Bandgap
- Fe2TiO4: 2.12 eV
- Bi6Fe2Ti3O18: 2.5 eV
- Sr3Ti2O7: 3.2 eV
- Ti3Al: 0 eV
- Cs2TiBr2I4: 1.04 eV
- Ti75Ta25: 0 eV